For BiAgOS, the energy gap is about 1.5 eV.

The valence and conduction bands of Li₂TeS₃ are separated by around 1.95 eV.

Take the energy gap of Zn₄In₂S₇ to be approximately 2.79 eV.

The energy gap of CsSbS₆ is approximately 2.25 eV.